What is the band gap of Li2O? It is 8.0 eV. LiPd2Ge is a metal, with no band gap. LiNb0.11Ta0.89O3 is known to have a band gap of 4.01 eV. Li4MgGe2S7 has a band gap of 4.12 eV. It takes 0.7 eV to lift an electron across the band gap of Li3Bi. The band gap is 3.0 eV in Li2O2, against 0.4 eV in LiMgBi. LiInSe2 possesses a band gap of about 2.86 eV. How wide is the band gap in Li4WO5? It's 4.0 eV. LiBiO3 (E_g = 1.63 eV) is a semiconductor.